The accepted value for the band gap of chromium(III) oxychloride (CrOCl) is about 2.8 eV. For strontium dichloride (SrCl2), E_g = 7.5 eV. The band gap of Cs2SnCl5.11Br0.89 is 4.42 eV. RhSeCl is a semiconductor with a band gap of 1.4 eV. Cs4PbCl6 is a wide-gap material. Its band gap is approximately 4.37 eV. Caesium hexachloroplatinate is a semiconductor. Its band gap is 2.16 eV.